Reported measurements

| formula | magnetic order, experimental |
|---|---|
| La2CuO4 (Cmce, by neutron diffraction, on a powder) | antiferromagnetic |
| Li3RuO4 (P2/c, at 10 K, by neutron diffraction, on a powder) | antiferromagnetic |
| KCuCl3 (P21/c, with its spins paired in weakly coupled dimers, by inelastic neutron scattering) | none |
| GdB4 (P4/mbm, in a noncollinear pattern, at 2.2 K, by spherical neutron polarimetry, on a single crystal) | antiferromagnetic |